Some typical values of the energy gap are 2.1 eV for zinc silicon phosphide, 2.21 eV for ZnP2 (P41212), 1.3 eV for Cu2ZnSn0.8Si0.2Se4, 1.6 eV for Ca2ZnN2, 2.14 eV for SrZnSnSe4 and 0 eV for MgZn2.